Values from experiment

Cu4Ge4U3 (Immm, along a, on a single crystal) | measured | net moment 5.1 μB per formula unit
LaCrGe3 (P63/mmc, roughly, along c, at 2 K, from magnetisation extrapolated to zero field, on a single crystal) | measured | net moment 1.25 μB per formula unit
FeCr2S4 (Fd-3m, at 4.2 K, by magnetometry, on a single crystal) | measured | net moment 1.88 μB per formula unit
STeU (Pnma, at 5 K, by magnetisation measurements, on a single crystal) | measured | net moment 1.62 μB per formula unit
MnCoGe (P63/mmc) | measured | net moment 2.78 μB per formula unit
Fe3N (P6322) | measured | net moment 6 μB per formula unit
UCu2Si2 (I4/mmm, at 2 K, by magnetisation measurements, on a single crystal) | measured | net moment 1.75 μB per formula unit
CdCr2S4 (Fd-3m, at 2 K, by SQUID magnetometry, on a single crystal) | measured | net moment 6 μB per formula unit
SSeU (Pnma, at 2 K, by SQUID magnetometry, on a single crystal) | measured | net moment 1.09 μB per formula unit
NpOs2 (Fd-3m, extrapolated to zero field, by magnetisation measurements, on a polycrystal) | measured | net moment 0.44 μB per formula unit
YCo9Si4 (I4/mcm, roughly, at 2 K, from an Arrott plot of magnetisation, on a polycrystal) | measured | net moment 1.6 μB per formula unit
Sr2FeMoO6 (I4/mmm, roughly, at 10 K, by SQUID magnetometry, on a film) | measured | net moment 4 μB per formula unit
Mn(CrS2)2 (Fd-3m, roughly, in a non-collinear structure of the Yafet–Kittel type, at 1.8 K, by SQUID magnetometry, on a single crystal) | measured | net moment 1.23 μB per formula unit
CrSiTe3 (R-3, roughly, along c, at 2 K, by magnetometry, on a single crystal) | measured | net moment 2.86 μB per formula unit
CeMnSi2 (Cmcm, extrapolated to infinite field, at 4.2 K, by magnetic measurements, on a polycrystal) | measured | net moment 2 μB per formula unit
URhGe (Pnma, along c, at a low temperature, by magnetisation, on a single crystal) | measured | net moment 0.42 μB per formula unit